| Material | Band-gap energy (eV) |
|---|---|
| SrCsFe₄As₄ | 0 |
| GaAs0.2Sb0.8 | 0.68 |
| LaFe₄As₁₂ | 0 |
| CsBaAsS₄ | 2.91 |
| cadmium diarsenide (CdAs₂) | 1.0 |
| KHgAs | 0.14 |